The gap is 0 eV for VRu, 0 eV for BiRu, 1.25 eV for RuS1.90, 0 eV for YRu₄P₁₂, 0 eV for LuRu₂, 0 eV for AlRu, 0 eV for RuW, 0 eV for SrRuO₃, 1.29 eV for RuS1.92 and 0 eV for Nb₂Ru₃.